CeCrB4 is a metal, with no bandgap. CrBr3's bandgap is 1.48 eV. CrBe12 is a metallic conductor, and has no bandgap. CrTe is a metal, with no bandgap.